The bandgap is 0 eV for UAu₂Al, 0.6 eV for gold monoselenide, 0 eV for AuPb₃ and 0 eV for Zr₃Au.